Consider Cu2BaSnS4, which has a band gap of 1.95 eV.

Cs2Sn2Br3I3 has a 1.56 eV band gap.